Laboratory data

| compound | unit cell, experimental |
|---|---|
| Ca2NaIO6 (P21/c, powder, 293 K) | a = 5.538 Å, b = 5.791 Å, c = 9.605 Å |
| UMn2Si2 (I4/mmm) | a = 3.91 Å, c = 10.3 Å, 15.75 Å³ per atom |